Measured properties

[experimental] C2H3O3 (P21, 100 K): unit cell = 8.66 Å³ per atom
[experimental] DyMn6Ge6 (P6/mmm): unit cell = a = 5.208 Å, c = 8.152 Å, 14.73 Å³ per atom